SrGeOS₂ is a wide-gap material. Its bandgap is 3.9 eV. What is the bandgap of Ge₂SeS? It is 1.28 eV. YbNi₂Ge₂ is metallic, so its bandgap is 0 eV. SrPtGe₃ is a metallic conductor, and has no bandgap. MnGeN₂'s bandgap is approximately 2.5 eV. MoGe₂ is a metallic conductor, and has no bandgap.